| Compound | $E_g$ (eV) |
|---|---|
| BaZr0.8Sn0.2O3 | 4.5 |
| ZrZn₂ | 0 |